Cr3Os has a band gap of 0 eV. It is a metal. The band gap of OsW2 is 0 eV, as it is metallic. The band gap of Ti0.993V0.007O2 is about 3.18 eV. With a band gap of around 2.35 eV, Rb1.54Cu0.77Ti7.23O16 is a semiconductor. The band gap in La5Ti2CuS5O7 amounts to 1.9 eV. $E_g$(LaOCuSe) = 2.8 eV. RbTiPO5 has a band gap of approximately 3.35 eV. Consider lanthanum tantalum oxynitride (LaTaON2), which has a band gap of 2.0 eV. Magnesium metasilicate is an insulator whose band gap is 8.8 eV. The accepted value for the band gap of BiOIO3 is around 3.2 eV.